What is the band gap of SrNdCuS3? It is around 1.94 eV.

Nd4Se3O4's band gap is approximately 1.87 eV.

Neodymium monoselenide has no band gap: it is a metal.

Neodymium(III) sulfide (Nd2S3) ($E_g$ = 2.65 eV) is a semiconductor.

AgNb0.35Ta0.65O3 is known to have a band gap of approximately 3.0 eV.

Take the band gap of ytterbium orthoniobate (YbNbO4) to be around 4.9 eV.